Table 2. Bandgap of some solids
Material	E_g (eV)
AgSbS2	1.72
EuZrS3	1.09
Ni3Bi2S2	0
InPS4	3.44